compound	Sommerfeld coefficient (experimental) [mJ/(mol K²)]
Sr3Ru2O7 (Ccce, by heat capacity)	220
LaAl2 (Fd-3m, from the low-temperature heat capacity, on a polycrystal)	11
PuB2C (R-3m, at low temperatures, by relaxation calorimetry, on a polycrystal)	14
PuPt2In7 (I4/mmm, from 7 to 13 K, from the heat capacity, on a single crystal)	250
LaRh3B (Pm-3m, at low temperatures, from the heat capacity, on a polycrystal)	15
SrVO3 (Pm-3m, from about 0.5 to 20 K, by heat-pulse calorimetry, on a polycrystal)	8.18
Ga4Fe3 (C2/m, at low temperatures, from the heat capacity, on single crystals)	25.6
CeIr3 (R-3m, from the heat capacity, on a polycrystal)	21.66
Pu2C3 (I-43d, from 6.3 to 20 K, from the heat capacity, on a polycrystal)	90
CePt3B (P4mm, from the heat capacity)	57
Au2Pb (Pbcn, from 1.3 to 2.5 K, by heat capacity, on a single crystal)	2.2
Cu (Fm-3m, by heat capacity, on a standard sample)	0.694
NiAg2O2 (C2/m, below 11 K, by heat-relaxation calorimetry, on a powder)	18.8
Mn2P (P-62m, by adiabatic calorimetry)	23.7
NbAlNi2 (Fm-3m)	8
CeRhAl4Si2 (P4/mmm, down to 0.1 K, from the heat capacity)	200